Measured properties

Li2O4SiSr (P3121, from absorption less the Stokes shift) by measurement -> Eu2+ emission energy 2.17 eV
CaO (Fm-3m, from the absorption and Stokes shift) by measurement -> Eu2+ emission energy 1.68 eV
KI (Fm-3m, from the absorption and Stokes shift) by measurement -> Eu2+ emission energy 2.87 eV